Table 3. Forbidden gap of some solids
Material	$E_g$ (eV)
PrCu₂Si₂	0
CuY₃GeS₇	2.12
YMg₂Cu₉	0
In2Cu0.9AgTe4	0.89
Cu₂BaSnSe₃S	1.55
YbCu₂Ge₂	0